Reported measurements

compound	unit cell (measured)
CaFeO2 (P4/mmm)	a = 3.891 Å, c = 3.354 Å, 12.69 Å³ per atom
C10H5N2O (P-1, 296 K)	10.30 Å³ per atom
CeRu2PC (Cmcm)	b = 10.973 Å
KAs4(NO2)3 (P6/mmm, 45 K)	a = 5.242 Å, c = 9.486 Å
Bi0.8Sb1.2S3 (Pnma)	c = 11.233 Å
C19H14F6N2 (P-1, 90 K)	a = 8.858 Å, b = 9.351 Å, c = 11.404 Å
Ti(CoO2)2 (Fd-3m)	a = 8.447 Å
Mn2O3 (I213)	a = 9.41 Å, 10.42 Å³ per atom
H14PdC6N2Cl4 (P-1, 293 K)	10.79 Å³ per atom
TlErP2Se6 (P21, powder, 293 K)	b = 7.487 Å
C8H6CoN4O6S2 (P-1, 293 K)	11.53 Å³ per atom
Ta3B4 (Immm)	c = 13.994 Å
In0.9Ni0.1TaO3.95 (P2/c)	a = 4.82 Å
Al0.46Ga0.54N (P63mc)	a = 3.154 Å, c = 5.093 Å
Ca2B5H2ClO10 (P1, 297 K)	10.24 Å³ per atom
BaCuSi2O6 (Ibam, powder, low-temperature orthorhombic (average structure), Ibam setting, 13 K)	a = 9.951 Å, b = 9.968 Å, c = 22.239 Å